LiNb0.25Ta0.75O3 exhibits a band gap of around 4.18 eV.

Li4MgGe2S7 has a band gap of 4.12 eV.